YIG
Band-gap energy: 2.8 eV

BaLa2ZnO5
Band-gap energy: 4.7 eV